LaMg3 is a metal ($E_g$ = 0 eV). BaLa4Ti4O15 is a wide-gap material whose gap is around 3.85 eV. $E_g$(La2MoO6) = 3.65 eV. LaY is a metal, with no gap. The accepted value for the gap of La5Cu6.33O4S7 is 2.0 eV. The gap of GaLa3 is 0 eV, as it is metallic. What is the gap of La2PbSe4? It is approximately 1.26 eV. La3Se4Cl's gap is 1.75 eV. LaSeF (P4/nmm) ($E_g$ = 2.2 eV) is a semiconductor. What is the gap of LaPd2Ge2? It has none, as it is a metal.